Rb2AgPS4 is a semiconductor with a bandgap of approximately 2.6 eV.

Consider Ag0.65Bi0.45I2, which has a bandgap of 1.5 eV.